composition, source, value [% of Ti atoms]
AlFe (Pm-3m): Approximate share of the Ti atoms that occupy the Al sublattice in B2 Fe50Al45Ti5 (5 at.% Ti in place of Al); the remaining 15% sit on Fe sites, experimental, 85